Cs₂SnAs₂Se₉
Gap: 1.45 eV

LaRuSn₃
Gap: 0 eV

Sr₃Fe₂Cl₂O₅
Gap: 2.2 eV

Ba0.42Sr0.58Si2
Gap: 1.17 eV